Values from experiment

## Mg1.97Li0.03Ge0.8Sn0.2 (Fm-3m)
Measured results
unit cell: a = 6.46 Å

## Sr2CaWO6 (P21/c, powder)
Measured results
unit cell: a = 5.77 Å, b = 5.85 Å

## H10C6N2O (P21/c, 120 K)
Measured results
unit cell: 8.9 Å³ per atom

## LuTiGe (P4/nmm, powder)
Measured results
unit cell: a = 3.99 Å, c = 7.45 Å

## HCl (Fmmm)
Measured results
unit cell: a = 5.03 Å, b = 5.35 Å, c = 5.71 Å, 19.2 Å³ per atom

## Na4FeO3 (Cc)
Measured results
unit cell: 15.0 Å³ per atom

## BaTb2Te4 (Pnma)
Measured results
unit cell: a = 13.66 Å, b = 4.46 Å, c = 16.18 Å, 35.2 Å³ per atom

## CsSn2Br5 (I4/mcm, powder, 295 K)
Measured results
unit cell: a = 8.5 Å, c = 15.3 Å

## NaNbO3 (Pbcm)
Measured results
unit cell: a = 5.51 Å, b = 5.57 Å, c = 15.52 Å, 11.9 Å³ per atom

## BiSBr0.2Cl0.8 (Pnma)
Measured results
unit cell: a = 7.87 Å, b = 4.01 Å, c = 9.91 Å

## KAgC2S2N2 (Pbca, 293 K)
Measured results
unit cell: a = 6.72 Å, b = 18.02 Å, c = 10.83 Å, 20.5 Å³ per atom

## Ca0.995Er0.005F2.005 (Fm-3m, nanostructure)
Measured results
unit cell: a = 5.47 Å

## CsCuTeS3 (P213)
Measured results
unit cell: a = 9.11 Å

## Cu2GeSe2.4S0.6 (Imm2)
Measured results
unit cell: a = 11.73 Å, b = 3.93 Å, c = 5.44 Å

## Mn4N0.75C0.25 (Pm-3m)
Measured results
unit cell: a = 3.87 Å

## C3H9O7N4Cl (P-1, 100 K)
Measured results
unit cell: 9.9 Å³ per atom